Cr is metallic, so its gap is 0 eV. It takes around 3.29 eV to lift an electron across the gap of TmCrO3. CrOCl is characterized by a gap of 2.8 eV. ErCrO3's gap is about 3.28 eV.